Consider CaFeOS, which has an energy gap of about 1.43 eV.

FeSn has an energy gap of 0 eV. It is a metal.

With an energy gap of 0.32 eV, FeP4 is a narrow-gap material.

CsFe2As2 is a metal, with no energy gap.

With an energy gap of 1.67 eV, CrFeO3 is a semiconductor.

Fe2Ge2Yb is a metallic conductor, and has no energy gap.